The bandgap is 1.11 eV for Ag3SI (β), 0.95 eV for Cs2AgTlBr6, 1.95 eV for Ag6PS5Br and 1.9 eV for AgHgAsS3.